The bandgap of FeZnMo3O8 is 1.2 eV. Na2ZnGe2S6 is a wide-gap material. Its bandgap is around 3.25 eV.